Band gap
- ErPdSb: 0.28 eV
- potassium tetrabromopalladate: 1.82 eV